PbVO3Cl is characterized by a forbidden gap of 2.25 eV. Bi12O15Cl6 has a 2.54 eV forbidden gap. With a forbidden gap of around 2.5 eV, Cs2Tl2Cl6 is a semiconductor. It takes about 4.75 eV to lift an electron across the forbidden gap of cesium cadmium chloride (CsCdCl3). It takes around 2.88 eV to lift an electron across the forbidden gap of CsPbBrCl2. The accepted value for the forbidden gap of Cs2WO1.3Cl4.7 is approximately 1.35 eV. Rubidium hexachlorostannate (Rb2SnCl6)'s forbidden gap is around 4.42 eV. Bi2ClIO2 possesses a forbidden gap of 1.86 eV. CuAlBr2Cl2 is a wide-gap material with a forbidden gap of about 4.39 eV. Cesium chlorostannate (Cs2SnCl6) exhibits a forbidden gap of about 3.9 eV.